| Crystal | Eg (eV) |
|---|---|
| MgCu₂O₃ | 1.0 |
| yttrium oxide (Y₂O₃) | 5.6 |